As measured, Pb0.1Sn0.9Te (Fm-3m, subtracted, 295 K) is found to have a thermal conductivity of 1.4 W/(m K).
FeCuS2 (I-42d, polycrystal, 98% dense, subtracted, 323 K) was studied experimentally, and its thermal conductivity equals 6.7 W/(m K).
As measured, PbTe (Fm-3m, 300 K) is found to have a thermal conductivity of 2.5 W/(m K).
CeSbSe2O (P4/nmm, polycrystal, 97% dense, 295 K) was studied experimentally, and its thermal conductivity equals 0.8 W/(m K).
AgSbTe2 (Fm-3m, 300 K) was studied experimentally, and its thermal conductivity equals 0.55 W/(m K).
As measured, ZnO (P63mc, film, along c, 295 K) is found to have a thermal conductivity of 16 W/(m K).
Cs3Bi2I6Cl3 (P-3m1, 295 K) was studied experimentally, and its thermal conductivity equals 0.2 W/(m K).
As measured, Cs2Pb(ICl)2 (I4/mmm, along c, 295 K) is found to have a thermal conductivity of 0.37 W/(m K).
As measured, PbTe0.3Se0.7 (Fm-3m, subtracted, 295 K) is found to have a thermal conductivity of 0.86 W/(m K).
ZnAs (Pbca, 295 K) was studied experimentally, and its thermal conductivity equals 2 W/(m K).